By experiment, one obtains for Mn5Ge3 (P63/mcm, in size, magnetised in the basal plane, by Hall measurements, on a single crystal) an anomalous hall conductivity of 233 S/cm.
By experiment, one obtains for MnSbPt (F-43m, in size, the intrinsic part, with the magnetisation along [111], from 2 to 300 K, by scaling of the Hall resistivity, on a single crystal) an anomalous hall conductivity of 410 S/cm.
Measurements on Co2VGa (Fm-3m, in size, the intrinsic part, with the magnetisation along [001], from 2 to 250 K, from the anomalous Hall resistivity's scaling, on a single crystal) yield an anomalous hall conductivity of 95 S/cm.